Experimental results

In the laboratory, Rh (Fm-3m) shows a unit cell of a = 3.803 Å, 13.75 Å³ per atom.
According to lab measurements, LuSF (R-3m) has a unit cell of a = 3.975 Å, c = 24.629 Å, 18.72 Å³ per atom.
According to lab measurements, Sr2GeSe4 (P21) has a unit cell of a = 7.037 Å, b = 7.089 Å.
In the laboratory, CeInPd2 (P63/mmc) shows a unit cell of a = 4.627 Å, c = 9.197 Å, 21.32 Å³ per atom.
In the laboratory, KNdS2O8 (P-1) shows a unit cell of 13.70 Å³ per atom.
In the laboratory, Zr0.97Se2 (P-3m1) shows a unit cell of a = 3.772 Å, c = 6.13 Å.
According to lab measurements, NaBH5N (Pbca, 173 K) has a unit cell of a = 5.645 Å, b = 7.425 Å, c = 14.514 Å, 9.50 Å³ per atom.
In the laboratory, Dy5Pd2In4 (Pbam, polycrystal, 295 K) shows a unit cell of c = 3.627 Å.
According to lab measurements, NbAs2 (C2/m, 295 K) has a unit cell of 18.01 Å³ per atom.
According to lab measurements, Ti2.944Al0.996Si0.06 (P63/mmc) has a unit cell of a = 5.791 Å, c = 4.64 Å.
In the laboratory, TbBi (Fm-3m) shows a unit cell of a = 6.28 Å, 30.96 Å³ per atom.
According to lab measurements, AuSe (C2/m) has a unit cell of a = 8.355 Å, b = 3.663 Å, c = 6.262 Å.